- TiCoO3 (R-3, polycrystal, 298.15 K): standard entropy (experimental) 94.4 J/(mol K)